For YBi, the forbidden gap is zero.

Bi0.5Na0.5TiO3 is a wide-gap material. Its forbidden gap is 3.3 eV.